Mg2SiO4 (Imma) by measurement -> elastic constant C12 66 GPa
Fe0.311Ni0.689 (Fm-3m) by measurement -> elastic constant C12 146 GPa
Fe5.023Ga0.972C0.005 (Im-3m) by measurement -> elastic constant C12 144 GPa